Experimental results

formula	value (experimental) [nm]
Al2O3 (C2/m, powder): Wavelength of the higher-energy R luminescence line (internal 2E to 4A2 d-d transition, not a band gap) of trace Cr3+ on the octahedral Al site of theta-Al2O3	683.8
C (Fd-3m, powder, 300 K): Wavelength of the sub-gap zero-phonon luminescence line that Ge doping introduces in diamond, at 300 K. It is an internal transition of the Ge-vacancy complex, not of plain substitutional Ge, and not the band gap	602.5
BaTiO3 (R3m, 74 K): Wavelength of the R1 zero-phonon emission line (2E to 4A2, a transition within the d shell, not a band edge) assigned to single Cr3+ ions replacing Ti4+ in dilutely Cr-doped BaTiO3, at 74 K (rhombohedral phase)	768.8
SrO (Fm-3m, powder): Peak wavelength of the blue Bi3+ dopant photoluminescence, within the host gap, of SrO powder with 0.2 mol% Bi under ultraviolet excitation	445
BaLiF3 (Pm-3m): Peak wavelength of the weak Co2+ d-d absorption band (16,667 cm-1) from the high-spin 4T1(F) ground state up to 4A2(F), in BaLiF3 with 0.44 mol% Co presumed on the Li site	600